NaInO2 possesses a band gap of 3.9 eV.

The valence and conduction bands of Bi2O3 (α) are separated by around 2.85 eV.

For KTiNbO5, Eg = 3.6 eV.

PbFe12O19 is a semiconductor with a band gap of 2.3 eV.

Ba5(BO3)3F is an insulator. Its band gap is around 5.3 eV.

The band gap of Bi3SbO7 is 2.71 eV.

Another example is Ca2V2O7, with a band gap of about 2.67 eV.

Another example is YInO3, with a band gap of about 3.8 eV.

PdRhO2 is a metal (Eg = 0 eV).

Take the band gap of BiYWO6 to be 2.71 eV.